Table 3. Band gap of some solids
Material	E_g (eV)
Gd2Ti2S2O5	1.88
bismuth pyrotitanate	3.0
Ti3Se4	0
Ti3Au	0